The band gap of PrMo₆S₈ is 0 eV, as it is metallic.

Bi₄MoWO₁₂ has a 2.59 eV band gap.

Mo₆S₆Br₂ is a metal, with no band gap.

For Ba₂MgMoO₆, the band gap is around 2.7 eV.

For Mo₈P₅, the band gap is zero.

Eg(caesium lithium molybdate (CsLiMoO₄)) = 4.2 eV.

NaMo₆S₈ is a metallic conductor, and has no band gap.

Mo₄P₃ has a band gap of 0 eV. It is a metal.

Bi₂Mo₂O₉ has a band gap of 3.1 eV.

It takes about 2.7 eV to lift an electron across the band gap of strontium magnesium molybdenum oxide (Sr₂MgMoO₆).